Table 3. Bandgap of some solids
Material	E_g (eV)
RbCuZrSe3	0.95
SiZr3	0